Cu6PS5Cl is a semiconductor. Its band gap is 2.22 eV.

With a band gap of 1.49 eV, GeS0.79Se0.21 is a semiconductor.

SnP2S6's band gap is around 2.3 eV.

$E_g$(S) = 2.6 eV.